Some typical values of the band gap are 0 eV for ThRh3, 0 eV for RhMo, 0 eV for RhZr, 1.9 eV for CuRhO2, 0 eV for GdRh3B and 0 eV for Ce2Ge5Rh3.